Re (P63/mmc) was studied experimentally, and its Poisson's ratio equals 0.3.
As measured, TiZrCN (Fm-3m) is found to have a Poisson's ratio of 0.21.
As measured, KCl (Fm-3m) is found to have a Poisson's ratio of 0.28.
TaSi2 (P6222) was studied experimentally, and its Poisson's ratio equals 0.19.
As measured, Zn (P63/mmc, 295 K) is found to have a Poisson's ratio of 0.26.
CaO (Fm-3m) was studied experimentally, and its Poisson's ratio equals 0.21.
BaTiO3 (P4mm, polycrystal) was studied experimentally, and its Poisson's ratio equals 0.31.
As measured, NbTiV (Im-3m) is found to have a Poisson's ratio of 0.36.
KCl (Fm-3m, 298.15 K) was studied experimentally, and its Poisson's ratio equals 0.26.
B4C (R-3m, ceramic, rhombohedral boron carbide, 300 K) was studied experimentally, and its Poisson's ratio equals 0.17.
As measured, BaBi1.98Sm0.02Nb2O9 (I4/mmm) is found to have a Poisson's ratio of 0.23.
Sc2O3 (Ia-3, polycrystal, 99.8% dense) was studied experimentally, and its Poisson's ratio equals 0.29.